Table 9. Band gap of some solids
Material	Eg (eV)
URhIn5	0
U	0
Hg3Te2UCl6	2.6
C2RhU2	0
U3Si	0
UBe13	0
UB2	0
Ni2SnU2	0
UMn2	0
MnU6	0